Measured properties

NbS2 (R3m, powder): Calorimetric Debye temperature of NbS2 in the trigonal prismatic 2H form (P6_3/mmc); it is lower than the 361 K measured for the 3R (R3m) form in the same study | measured | value 304 K
Ti (P63/mmc, polycrystal): Temperature at which hcp (alpha) Ti transforms to bcc (beta) Ti on warming at ambient pressure, extrapolated to zero heating rate (the reverse change on cooling is at 1160 K) | measured | value 1168 K
FeCo2Ge (Fm-3m, polycrystal): Ferromagnetic Curie temperature of Co2FeGe with 1 Co atom in 4 replaced by Mn (Co1.5Mn0.5FeGe); 981 K is listed without Mn | measured | value 918 K
AlCo (Pm-3m, polycrystal): Ferromagnetic Curie temperature of B2 CoAl with half of the Al replaced by Fe (CoAl0.5Fe0.5, i.e. Co2FeAl with Fe and Al disordered on one site); a concentrated alloy, not dilute doping | measured | value 1218 K
KCl (Fm-3m): Melting temperature of KCl at 1.87 GPa, up from 1042 K at 1 bar. It is the reference point of a Simon fit to measured melting data, at the pressure where the rock-salt (B1) branch of the melting curve gives way to the CsCl-type (B2) branch | measured | value 1323 K
SiNi2 (Pnma, nanostructure): Van 't Hoff slope B of the Cu solubility in δ-Ni2Si coexisting with Cu-rich solid solution, in the fit ln(Cu content in at.%) = 3.648 - B/T over 698-873 K. Positive B means that dissolving Cu is endothermic: the Cu content, of order 1 at.%, rises with temperature | measured | value 2787 K
FeTe (P4/nmm, film, 1 layer): Highest temperature at which bicollinear (diagonal double-stripe) antiferromagnetic order was seen in one-layer FeTe on Bi2Te3, a lower bound on its Néel temperature; bulk crystals order at up to 72 K | measured | value 73.2 K
SrSnO3 (Pnma, powder): Temperature at which bulk SrSnO3 (Pnma at room temperature) changes on heating from tetragonal I4/mcm to the untilted cubic Pm-3m perovskite | measured | value 1295 K
Sm(MnSi)2 (I4/mmm, powder): Temperature at which the low-temperature ferromagnetic state (Sm sublattice ordered) gives way to antiferromagnetism on warming in Ge-free SmMn2Si2, the reference for Ge substitution | measured | value 41 K
LaGaO3 (Pnma, powder): Temperature of the first-order orthorhombic (Pbnm) to rhombohedral (R-3c) transition of LaGaO3 with 15% of the Ga replaced by Al, lowered from about 430 K without Al (both with 0.25% Eu; the abstract's figure, while the paper's text gives roughly 180 K) | measured | value 165 K
Al(FeB)2 (Cmmm, polycrystal): Curie temperature of AlFe2B2 made with natural boron: ferromagnetic order sets in below it, and the crystal is paramagnetic above | measured | value 295 K
Mn2AlV (Fm-3m): Order-disorder transition temperature of Mn2VAl, from L21 (V and Al ordered on their shared sites) to B2 (V and Al mixed) on heating; approximate | measured | value 1080 K
Mn (I-43m, film): Néel temperature (antiferromagnetic order) of an evaporated α-Mn film with nominally 0.05 at.% V, down from 90 K in pure α-Mn films | measured | value 86 K
TePb (Fm-3m): Approximate temperature below which cubic PbTe with 5% of its Te replaced by S orders ferroelectrically (a structural transition attributed to off-centre S ions); with 2% S no transition was seen down to 10 K | measured | value 60 K
CoTa2O6 (P42/mnm, powder): Néel temperature, below which the Co spins order antiferromagnetically with propagation vector (1/4, 1/4, 0) | measured | value 6.2 K
Mn2Sn (P63/mmc, polycrystal): Curie temperature (ferro- or ferrimagnetic to paramagnetic) of Ni2In-type Mn2Sn, melt-spun ribbon as quenched | measured | value 190 K
FeCo2Ge (Fm-3m, polycrystal): Ferromagnetic Curie temperature of unsubstituted Co2FeGe, the reference for the series Co2-xMnxFeGe (x = 0) | measured | value 981 K
FeSe (P4/nmm, powder): Onset temperature on heating of the endothermic change of tetragonal P4/nmm FeSe into NiAs-type P63/mmc Fe0.96Se plus a little iron (peritectoid); the tetragonal phase is the stable one below it | measured | value 733 K
EuS (Fm-3m, polycrystal): Neel temperature (approximate) of rock-salt EuS0.09Se0.91, i.e. EuS with 91% of the S replaced by Se; the order is antiferromagnetic, of the NNSS (up-up-down-down (111) planes) type, rather than ferromagnetic as in S-richer alloys | measured | value 4 K
SiRu (Pm-3m): Temperature of the transition in RuSi between the FeSi-type form (P2_13, stable below it) and the CsCl-type form (Pm-3m, stable above it); it falls strongly with Ru excess | measured | value 1578 K
BaTiO3 (Amm2, powder): Temperature of the ferroelectric orthorhombic (Amm2) to ferroelectric tetragonal transition of BaTiO3 with 35% of Ba replaced by Sr; it falls as Sr is added | measured | value 222 K
TiC (Fm-3m): Critical (consolute) temperature of the miscibility gap in rock-salt TiC-HfC solid solutions, at 55 mol% TiC: above it Hf replaces Ti in any proportion, below it the alloy unmixes into Ti-rich and Hf-rich carbides | measured | value 2133 K
La(MnGe)2 (I4/mmm): Curie temperature (antiferromagnet to canted ferromagnet on cooling) of LaMn1.875Fe0.125Ge2, with 6.25% of the Mn replaced by Fe | measured | value 280 K
YVO3 (Pnma): Temperature below which the V spins of YVO3 switch, on cooling, from mainly C-type to the G-type antiferromagnetic ground state (all nearest neighbours antiparallel), in a first-order transition that also changes the orbital order | measured | value 77 K